Values from experiment

By experiment, one obtains for Ce2Cu2In (P4/mbm, polycrystal) a unit cell of a = 7.737 Å, c = 3.924 Å.
By experiment, one obtains for RbSiBiS4 (P21/c, 153 K) a unit cell of 26.63 Å³ per atom.
By experiment, one obtains for Gd0.78Yb0.1Er0.02Sc0.1VO4 (I41/amd, nanostructure) a unit cell of a = 7.171 Å, c = 6.327 Å.
Measurements on C4H4NO2S (P21/c, 293 K) yield a unit cell of 11.02 Å³ per atom.
Measurements on CuH4Cl2O2 (Pmna) yield a unit cell of a = 8.104 Å, b = 3.757 Å, c = 7.433 Å, 12.57 Å³ per atom.
Measurements on PdGe (Pnma, powder) yield a unit cell of a = 5.8 Å, b = 3.5 Å.
Measurements on NaGdH2S2O9 (P3221, 296 K) yield a unit cell of a = 6.882 Å, c = 12.77 Å, 11.64 Å³ per atom.
Measurements on Sm3Re2O9 (P-1) yield a unit cell of 12.95 Å³ per atom.
Measurements on K2MoCl6 (Fm-3m) yield a unit cell of a = 9.85 Å, 26.55 Å³ per atom.
Measurements on NaCoF3 (Pnma, 293 K) yield a unit cell of a = 5.606 Å, b = 7.786 Å, c = 5.422 Å, 11.83 Å³ per atom.
By experiment, one obtains for CsRe3S4Br2 (P21/c) a unit cell of 26.49 Å³ per atom.
By experiment, one obtains for Cu2OSO4 (C2/m, monoclinic dolerophanite, C2/m setting) a unit cell of a = 9.355 Å, b = 6.312 Å, c = 7.628 Å.
By experiment, one obtains for Fe0.95Co0.05Ge2 (I4/mcm, 4.2 K) a unit cell of a = 5.887 Å, c = 4.944 Å.
Measurements on GdAl3B4O12 (C2) yield a unit cell of 9.08 Å³ per atom.
By experiment, one obtains for HfAl1.68Zn1.32 (Pm-3m) a unit cell of a = 4.043 Å.
Measurements on C30H15IN9 (P1, 293 K) yield a unit cell of a = 7.074 Å, b = 7.817 Å, c = 13.842 Å.
By experiment, one obtains for Mn2(CO)10 (C2/c) a unit cell of b = 7.1 Å.
Measurements on Mg3Si2H4O9 (P31m) yield a unit cell of a = 5.33 Å, c = 7.269 Å, 9.94 Å³ per atom.
By experiment, one obtains for PrPtSn (P-62m, powder) a unit cell of a = 7.55 Å, c = 4.126 Å.
Measurements on FeI2 (P-3m1) yield a unit cell of a = 4.03 Å.
Measurements on Th3N4 (R-3m) yield a unit cell of a = 3.875 Å, c = 27.39 Å, 16.96 Å³ per atom.
By experiment, one obtains for C5H7NO2 (P-1, 100 K) a unit cell of 8.90 Å³ per atom.
Measurements on H11C6Cl3O2 (P21/c, 223 K) yield a unit cell of 10.45 Å³ per atom.
By experiment, one obtains for C14H4F6N4 (P-1, 100 K) a unit cell of a = 4.693 Å, b = 8.435 Å, c = 8.485 Å.